PbTb₂Te₄ ($E_g$ = 0.49 eV) is a narrow-gap material. For Pr₂TeO₆, the energy gap is approximately 3.7 eV. The energy gap of AgGaTe₂ (1.32 eV) is narrower than that of CsCuTeS₃ (2.15 eV).